Table 9. Bandgap of some solids
Material	E_g (eV)
TlCl	3.2
CsNiCl₃	3.51